Hg2GeTe4
Bandgap: 0.4 eV

UGe3
Bandgap: 0 eV

YbNi2Ge2
Bandgap: 0 eV

ScPdGe
Bandgap: 0 eV

Ge3Bi2Te6
Bandgap: 0.24 eV

Cr2GeC
Bandgap: 0 eV

Cu2GeS3
Bandgap: 1.59 eV

ZrGeTe
Bandgap: 0 eV

LiGaGe2Se6
Bandgap: 2.64 eV

Li2BaGeS4
Bandgap: 3.66 eV